| compound | unit cell, measured |
|---|---|
| Tb4CdPt (F-43m, powder) | a = 13.65 Å |
| YbB12 (Fm-3m, 88 K) | a = 7.46 Å, 8.0 Å³ per atom |
| KFeC6N3O3 (R-3, 293 K) | a = 6.96 Å, c = 37.06 Å, 18.5 Å³ per atom |
| K4Nb6O17 (Pna21, orthorhombic, P21nb setting) | a = 7.82 Å, b = 33.12 Å, c = 6.48 Å |